The bandgap in Rb₂LiVO₄ amounts to around 3.8 eV.

The valence and conduction bands of Li₃CaMnN₃ are separated by 1.19 eV.

Li₄WO₅ is a wide-gap material with a bandgap of approximately 4.0 eV.

What is the bandgap of Li₂ZrTeO₆? It is 4.06 eV.